Some typical values of the band gap are 0.2 eV for Cd0.277Hg0.723Te and 2.43 eV for Zn5CdSe6.